Experimental results

- ZnSe (F-43m): Zn fraction x in zinc blende Hg1-xZnxSe at which the band gap passes through zero at low temperature (about 94% of the Zn replaced by Hg): an inverted-band semimetal with less Zn, a semiconductor with more: value (experimental) 0.06 Zn mole fraction